Na3ClO (Pm-3m) | experimental | unit cell a = 4.5 Å, 18.2 Å³ per atom
LiFeCr4O8 (F-43m, powder, cubic breathing pyrochlore spinel, 300 K) | experimental | unit cell a = 8.28 Å
Y2Cl3 (C2/m, powder) | experimental | unit cell a = 15.14 Å, b = 3.83 Å, c = 10.08 Å
Rb6Fe2O5 (C2/m) | experimental | unit cell a = 7.19 Å, b = 11.83 Å, c = 6.95 Å
TiIr3 (Pm-3m) | experimental | unit cell a = 3.85 Å, 14.2 Å³ per atom
Ni0.86Co0.11Bi0.99As1.02O5 (P-1) | experimental | unit cell b = 6.71 Å
Li2AlRh (F-43m) | experimental | unit cell a = 6.01 Å, 13.6 Å³ per atom
CoH10C6S2N6Cl2 (P21/c, 296 K) | experimental | unit cell 12.2 Å³ per atom